Sr2GeSe4 is known to have a band gap of around 2.0 eV. Cu2.09Zn1.06Ge0.95Se4 possesses a band gap of 1.31 eV. Consider SrIr4In2Ge4, which has a band gap of 0.25 eV. Consider SrGeOS2, which has a band gap of 3.9 eV. The band gap of Cu6Ge6O18 is 3.47 eV. Hf3Ge is a metal (E_g = 0 eV).